For NaYbS2, $E_g$ = 2.7 eV. Ce4Si3S12 is a semiconductor with a band gap of about 2.38 eV. With a band gap of approximately 3.06 eV, Sr2SnS3F2 is a wide-gap material. Pb10Ag3Sb11S28 has a 1.39 eV band gap.